Ru₂YZn₂₀ has a band gap of 0 eV. It is a metal.

The valence and conduction bands of Zn0.9Ge0.9Ga0.2N2 are separated by 3.05 eV.

The band gap in LiZnAs amounts to 1.51 eV.

Consider Ba₂ZnS₃, which has a band gap of about 3.18 eV.

Consider Cd0.9432Zn0.0568Te, which has a band gap of 1.55 eV.

ZnCdSe₂ ($E_g$ = 2.1 eV) is a semiconductor.

LaZn₃P₃ is a narrow-gap material. Its band gap is 0.4 eV.

Cu1.93Zn0.98Si1.03Se4 is known to have a band gap of 2.22 eV.

$E_g$(BiZn₂VO₆) = 2.4 eV.

How wide is the band gap in CaMgZnN₂? It's approximately 2.45 eV.